MgZn2 is a metallic conductor, and has no band gap. It takes about 2.76 eV to lift an electron across the band gap of AgZnPS4. The valence and conduction bands of BaZn2As2 are separated by about 0.23 eV. ZnI2 is characterized by a band gap of 4.75 eV. The conduction band of Zn3V2TeO10 lies approximately 2.96 eV above its valence band. Another example is SmZnAsO, with a band gap of approximately 1.9 eV.